## Sr2IrO4 (I41/acd, layered perovskite, K2NiF4-derived)
Measured results
unit cell: c = 25.83 Å

## Ti3Al0.8Sn0.2C2 (P63/mmc)
Measured results
unit cell: a = 3.084 Å, c = 18.621 Å

## MgWO4 (P2/c)
Measured results
unit cell: 11.00 Å³ per atom

## KMgBi (P4/nmm, powder, 295 K)
Measured results
unit cell: a = 4.881 Å, c = 8.377 Å